Band-gap energy
- Ca₂Cu₆P₅: 0 eV
- Ca₂InN: 0 eV
- Sr₂CaTeO₆: 3.75 eV
- Ca₃Cu₂O₄Cl₂: 1.4 eV
- Ca₂Pb: 0.46 eV
- Ca₃Fe₂Cl₂O₅: 2.08 eV